| Compound | Band-gap energy (eV) |
|---|---|
| LaBiSSeO | 0.5 |
| Bi3Te | 0 |
| Cu3BiS3 | 1.2 |
| Bi2Mo2O9 | 3.1 |
| BiCuSeO | 0.8 |
| CuBi(WO4)2 | 1.8 |
| bismuth silicon oxide | 3.25 |
| BiOIO3 | 3.2 |
| Ba2LaBiO6 | 1.6 |
| bismuth(III) oxybromide (BiOBr) | 2.75 |